LaBrC has no bandgap: it is a metal. What is the bandgap of Ta4AlC3? It has none, as it is a metal. What is the bandgap of scandium monocarbide (ScC)? It has none, as it is a metal. YRu2B2C is metallic, so its bandgap is 0 eV. C7H8N2O2 ($E_g$ = 2.49 eV) is a semiconductor. It takes 2.2 eV to lift an electron across the bandgap of Al5C3N.